Experimental results

compound	magnetic order (experimental)
CsMnI3 (P63/mmc, by neutron scattering, at low temperature)	antiferromagnetic
Cu5SnU (P63/mmc, in ferromagnetic planes that alternate along c, at 1.4 K, by neutron diffraction, on a powder)	ferrimagnetic
Pd2MnSn (Fm-3m, at low temperature)	ferromagnetic
CeGa3Pd (Cmcm, by magnetic susceptibility, at low temperature)	antiferromagnetic
GdPdSb (P63mc, down to 4.2 K, by magnetic susceptibility and resistivity)	antiferromagnetic
Ba2YRuO6 (Fm-3m, in a type I fcc pattern, by neutron diffraction, at low temperature)	antiferromagnetic
SmScSi (I4/mmm)	ferromagnetic
EuSnP (P4/nmm, tetragonal NbCrN-type)	antiferromagnetic
CoSnTb (Pnma, of the Tb moments, in a modulated, noncollinear pattern, by neutron diffraction, at low temperature, for Tb)	antiferromagnetic
AlPrPt (Pnma, by high-field magnetisation measurements, on single crystals)	ferromagnetic
Cu2FeGeS4 (I-42m, of the Fe moments, k = (1/2, 0, 1/2), at 4.2 K, by neutron diffraction, on a powder, for Fe)	antiferromagnetic
Sr2InOsO6 (P21/c, in a type I fcc pattern, by neutron diffraction, at low temperature)	antiferromagnetic
KFeF4 (Pmn21, by neutron diffraction, on a single crystal, at low temperature)	antiferromagnetic
B2CU (R-3m, by magnetisation and neutron diffraction, on a polycrystal, at low temperature)	ferromagnetic
TbMg3 (Fm-3m, in a type-II face-centred cubic pattern)	antiferromagnetic
Li2MnO3 (C2/m, monoclinic layered honeycomb, 10 K)	antiferromagnetic
Ba3Cu2Cl2O4 (Pmma, by magnetisation measurements, at low temperature)	antiferromagnetic
CaO6ReSr2 (P21/c, with spins frozen as a glass, by neutron scattering, on a polycrystal)	none
FeNi3 (Pm-3m)	ferromagnetic
CaMn2O4 (Pbcm)	antiferromagnetic
Sr(Co0.9Ni0.1)2As2 (I4/mmm, ThCr2Si2-type body-centred tetragonal, 4 K)	antiferromagnetic
UAs (Fm-3m, of type IA, with sheets stacked + + − −, by neutron diffraction, on a powder, at low temperature)	antiferromagnetic
La3Ni2O6 (I4/mmm, down to 5 K, by nuclear magnetic resonance)	none
MnTi2O4 (P41, ceramic, tetragonal distorted spinel)	ferrimagnetic
MnS (F-43m, in a type-III face-centred cubic pattern, at low temperature)	antiferromagnetic
MnCuSb (F-43m, canted, with no net magnetisation, at 4 K, by neutron diffraction, on a powder and a single crystal)	antiferromagnetic
Ba0.5Sr0.5MnO3 (P63/mmc, 4H hexagonal perovskite)	antiferromagnetic
Co3B2O6 (Pnnm, on a powder)	antiferromagnetic
Fe2GdSi2 (I4/mmm, of the Gd moments, by Mössbauer spectroscopy and magnetisation, at low temperature, for Gd)	antiferromagnetic
CeCuSn (P63mc, with k = (0.115, 0, 0), at 1.6 K, by neutron diffraction, on a single crystal)	antiferromagnetic
FeMo2S4 (Cc, of the Fe moments, by neutron diffraction, on a powder, at low temperature, for Fe)	antiferromagnetic
Ce2Ni2Sn (Immm, of the Ce moments, by magnetisation and resistivity, at low temperature, for Ce)	antiferromagnetic